Reported measurements

[lab-measured] NdCrGe3 (P63/mmc, by neutron diffraction, on a powder): direction of the moments = along c
[lab-measured] MnPS3 (C2/m, at 1.8 K, by magnetometry, on a single crystal): direction of the moments = roughly normal to the layers